| Crystal | E_g (eV) |
|---|---|
| MnGa2S4 | 3.47 |
| Li3GaP2 | 2.18 |
| PbGa4S7 | 3.08 |
| GaV | 0 |